NaCl exhibits a band gap of 8.7 eV. How wide is the band gap in Pr₃WO₆Cl₃? It's 3.34 eV. The band gap is 3.21 eV in Zn₂NCl, against 3.2 eV in AgCl. CuAlCl₄'s band gap is 4.39 eV. What is the band gap of CsPb₂Cl₅? It is 4.27 eV.